LiF has a 13.7 eV bandgap. The bandgap in LiMn₂O₄ amounts to about 1.2 eV. Li₂O₂ has a bandgap of about 3.0 eV. LiIO₃ is known to have a bandgap of 4.37 eV.